Rubidium hexachlorostannate(IV) (Rb2SnCl6) is a wide-gap material whose band gap is 4.42 eV.

The accepted value for the band gap of Cd2P3Cl is approximately 1.87 eV.

The accepted value for the band gap of CsPbBr0.6Cl2.4 is around 2.79 eV.

Cesium chloroplatinate (Cs2PtCl6) ($E_g$ = 2.16 eV) is a semiconductor.